manganese silicon nitride
Band gap: 3.5 eV

Sr₂Si₅N₈
Band gap: 4.68 eV

CaZn₂N₂
Band gap: 1.9 eV

ZnGa₂GeN₄
Band gap: 3.02 eV

trititanium tetranitride
Band gap: 0.93 eV

NdHfO₂N
Band gap: 3.4 eV